Values from experiment

When Nd2O3 (P-3m1, powder, 298 K) is measured, the formation enthalpy is -1808 kJ/mol. When LuCu5 (F-43m, give or take 0.02, by direct synthesis calorimetry) is measured, the formation enthalpy is -113 kJ/mol. When BiS0.6Se0.4I (Pnma, 298 K) is measured, the formation enthalpy is -111.6 kJ/mol. When FeSi (P213, at 298 K, by metal solution calorimetry) is measured, the formation enthalpy is -78.5 kJ/mol. Researchers measured YbNi5 (P6/mmm) and found that its formation enthalpy is -125.4 kJ/mol. Researchers measured BiS0.4Se0.6I (Pnma, 298 K) and found that its formation enthalpy is -106.4 kJ/mol. When Yb2Pb (Pnma, 298 K) is measured, the formation enthalpy is -174.6 kJ/mol. When Cs2UO4 (I4/mmm, 298.15 K) is measured, the formation enthalpy is -1931 kJ/mol. Researchers measured ErSb (Fm-3m) and found that its formation enthalpy is -218 kJ/mol. Researchers measured CoCl2 (R-3m, 298 K) and found that its formation enthalpy is -313 kJ/mol. When YPt3 (Pm-3m) is measured, the formation enthalpy is -347.6 kJ/mol. Researchers measured LiMnO2 (I41/amd) and found that its formation enthalpy is -836.3 kJ/mol. When YZn2 (Imma, powder, 298 K) is measured, the formation enthalpy is -143.8 kJ/mol. When NpO2 (Fm-3m, 298 K) is measured, the formation enthalpy is -1070 kJ/mol. Researchers measured ZnTe (F-43m, at 298 K) and found that its formation enthalpy is -119 kJ/mol. When Na2UO4 (Pbam, 298.15 K) is measured, the formation enthalpy is -1890 kJ/mol. Researchers measured YGa2 (P6/mmm, give or take 0.024, by direct synthesis calorimetry) and found that its formation enthalpy is -204 kJ/mol. When ScCo2 (Fd-3m, powder) is measured, the formation enthalpy is -97.49 kJ/mol. Researchers measured CuSe (P63/mmc, 298 K) and found that its formation enthalpy is -41 kJ/mol. When Co2TiSi (Fm-3m, powder, 298 K) is measured, the formation enthalpy is -245.6 kJ/mol. Researchers measured FeAl (Pm-3m) and found that its formation enthalpy is -50 kJ/mol. Researchers measured MoO3 (Pnma, 298 K) and found that its formation enthalpy is -745.3 kJ/mol. When VSi2 (P6422, give or take 0.021, by high-temperature calorimetry) is measured, the formation enthalpy is -112 kJ/mol. When BaCO3 (Pnma, at 298 K) is measured, the formation enthalpy is -1213 kJ/mol.